Co₂MnGa
Bandgap: 0 eV

BiMnO₃
Bandgap: 0.9 eV

Mn₅Ge₃
Bandgap: 0 eV

Zn0.88Mn0.12Te
Bandgap: 2.32 eV